The band gap is 2.03 eV for TlDyP2Se6, 3.69 eV for NaEr(MoO4)2, 0 eV for ErMo6Se8 and 3.54 eV for SrEr2S4.